Table 8. Band gap of some solids
Material	Eg (eV)
Gd4GaSbS9	2.41
Gd2O3	5.3
CsHgGdSe3	2.54
Gd3WO6Cl3	3.65
GdNbO4	4.93
Gd	0
KGd(WO4)2	4.3
GdBi2ClO4	2.34
GdMnO3	1.2
BaGdCuSe3	1.96